Ca(ZnSb)2
Energy gap: 0.26 eV

Ge38Sb8I8
Energy gap: 1.16 eV

GaAs0.25Sb0.75
Energy gap: 0.68 eV

InAs0.4Sb0.6
Energy gap: 0.1 eV